GaTe0.65Se0.35 is a semiconductor whose band gap is around 1.8 eV.

Another example is Cs2TeI6, with a band gap of 1.5 eV.